| Material | E_g (eV) |
|---|---|
| AgHgPS4 | 2.63 |
| Zr0.8Ti0.2S3 | 1.65 |
| LaS1.86Se0.14 | 2.5 |
| LiMo6S8 | 0 |